Experimental results

[experimental] SrTiO3 (Pm-3m, 295 K): thermal conductivity = 10 W/(m K)
[experimental] Pb0.9Sn0.1Te0.8Se0.2 (Fm-3m, subtracted, 295 K): thermal conductivity = 0.75 W/(m K)
[experimental] Cu0.88Ag0.1InTe2 (I-42d, 295 K): thermal conductivity = 2.84 W/(m K)
[experimental] CuIn0.4Al0.6Te2 (I-42d, subtracted, 300 K): thermal conductivity = 1.9 W/(m K)
[experimental] ScBO3 (R-3c, along c, 300 K): thermal conductivity = 23 W/(m K)
[experimental] ZnSnSb2 (I-42d, polycrystal, 85% dense, subtracted, 295 K): thermal conductivity = 4.1 W/(m K)
[experimental] Ca0.98Fe4Sb12.08 (Im-3, 97% dense, subtracted, 300 K): thermal conductivity = 1.61 W/(m K)
[experimental] Gd2Zr2O7 (Fm-3m, 98.25% dense, 295 K): thermal conductivity = 1.87 W/(m K)